CuScO2
Band gap: 3.5 eV

ScAs
Band gap: 0 eV

ScPdSb
Band gap: 0.23 eV

ScS
Band gap: 0 eV